Experiment gives LaAlO3 (R-3c, 295 K) a thermal conductivity of 11.5 W/(m K).